thallous iodide
Band gap: 2.8 eV

Tl₄SiS₄
Band gap: 2.2 eV

Tl₂GeS₃
Band gap: 2.3 eV

TlSbP₂S₆
Band gap: 2.34 eV

ScTlS₂
Band gap: 1.51 eV

Tl₇Sb₂
Band gap: 0 eV

TlTaS₃
Band gap: 0.78 eV

PdTl₂
Band gap: 0 eV

TlMo₆S₈
Band gap: 0 eV

TlMo₆O₁₇
Band gap: 0 eV